Experiment gives ZnO (P63mc, film) a unit cell of a = 3.253 Å, c = 5.208 Å.

Experiment gives Cr1.2Fe0.8O3 (R-3c) a unit cell of a = 5.001 Å, c = 13.619 Å.

Experiments find that Na2AlH4ClO4 (P4/nmm) has a unit cell of a = 7.541 Å, c = 5.059 Å.

Experiment gives TbH9C4N2O8 (Pca21, 180 K) a unit cell of a = 18.253 Å, b = 6.582 Å, c = 7.636 Å, 9.56 Å³ per atom.

Experiments find that PrNi (Cmcm) has a unit cell of a = 3.831 Å, b = 10.543 Å, c = 4.369 Å, 22.06 Å³ per atom.

Experiment gives C8H14O6S2 (P-1, 120 K) a unit cell of a = 6.221 Å, b = 6.566 Å, c = 7.685 Å.

Experiments find that BiIO (P4/nmm, nanostructure) has a unit cell of a = 3.994 Å, c = 9.157 Å.

Experiments find that Gd2MnCoO6 (P21/c) has a unit cell of b = 5.605 Å.